LaOBiS2 has a 1.0 eV band gap.

Going from LaH3 to LiLaSiS4, the band gap rises from 1.87 eV to 3.71 eV.

E_g(Kr) = 11.61 eV.

KMnCuTe2 has a band gap of approximately 0.95 eV.

It takes about 1.0 eV to lift an electron across the band gap of KAg3Se2.